PrLuSe3 is known to have an energy gap of around 1.56 eV.

PrFe4P12 has an energy gap of 0 eV. It is a metal.

What is the energy gap of Po? It has none, as it is a metal.

PuPd3 is a metal (E_g = 0 eV).

Another example is ErPdSb, with an energy gap of 0.28 eV.

PdH has an energy gap of 0 eV. It is a metal.